Consider Sr2CaWO6, which has a band gap of 3.6 eV.

CaHg5 has no band gap: it is a metal.